CdS (wurtzite) exhibits a band gap of approximately 2.42 eV. AgBi3S5 has a 0.6 eV band gap. The accepted value for the band gap of LiBa2InS4 is 3.05 eV. Take the band gap of CsInSnS4 to be around 2.92 eV. The valence and conduction bands of Li2Ga2GeS6 are separated by about 3.51 eV. Consider Rb2Gd4Cu4S9, which has a band gap of about 1.94 eV. Ag8GeS6 is a semiconductor. Its band gap is around 1.39 eV. The band gap of CoNb3S6 is 0 eV, as it is metallic. CrTa3S6 is a metal (Eg = 0 eV). The band gap in Ce6Si4S17 amounts to 2.56 eV.